| Compound | Eg (eV) |
|---|---|
| CrSBr | 1.5 |
| BaBrI | 5.58 |
| NiBr2 | 3.5 |
| Y2C2Br2 | 0 |
| RbPb2Br4I | 2.94 |
| Cs2SnI3.18Br2.82 | 1.52 |
| Cd2Hg2Br2S2 | 2.41 |
| CsBr | 7.3 |
| Rb2TeBr6 | 2.19 |
| MgBr2 | 8.2 |